For lead bismuth niobate (PbBi2Nb2O9), the forbidden gap is 2.88 eV. How wide is the forbidden gap in Pb0.88Ge0.12Se? It's 0.28 eV. Ta3PbS6 is a metallic conductor, and has no forbidden gap. The conduction band of Cs4PbI6 lies approximately 3.38 eV above its valence band. CsPb2Cl5's forbidden gap is 4.27 eV. Eg(PbIn6Te10) = 1.08 eV.